Sr2CrNbO6 is characterized by a gap of around 2.36 eV. ZrTiO4 and Ba5Nb4O15 have gaps of 3.65 and 3.8 eV, respectively. In(OH)3 exhibits a gap of 5.15 eV. It takes 3.52 eV to lift an electron across the gap of Ba2ZnTeO6. It takes 2.36 eV to lift an electron across the gap of BaTa2V2O11.